The bandgap is 5.3 eV for Ba5(BO3)3F, 0 eV for Ba8Si46, 9.8 eV for lithium barium fluoride, 2.34 eV for BaBiBS4, 1.96 eV for BaHf0.64Zr0.36S3, 1.88 eV for Ag2BaSnS4, 3.12 eV for Ba2SrSc2Cu2S2O5, 3.75 eV for BaGa2SiS6, 1.08 eV for Ba2YGaTe5 and 2.62 eV for BaIn2Se4.